FeAu4 (Fm-3m, 5 K) | lab-measured | saturation moment per atom 0.52 μB
Fe2.86Ga0.14O4 (Fd-3m, nanostructure, 5 K) | lab-measured | saturation moment per atom 0.6569 μB
YCo4B (P6/mmm, 4.2 K) | lab-measured | saturation moment per atom 0.47 μB
MnCo0.1Fe1.9Si (Fm-3m, 3 K) | lab-measured | saturation moment per atom 0.675 μB
Ba2ZnReO6 (Fm-3m, powder, 2 K) | lab-measured | saturation moment per atom 0.024 μB
Co2TiSn (Fm-3m, L2_1 Heusler, 5 K) | lab-measured | saturation moment per atom 0.4925 μB
MnPt5As (P4/mmm, powder, tetragonal MgPt5As-type, 1.8 K) | lab-measured | saturation moment per atom 0.5059 μB